Ti4AlN3 is a metallic conductor, and has no band gap. The accepted value for the band gap of Zn0.76Ga0.24N0.24O0.76 is 2.83 eV.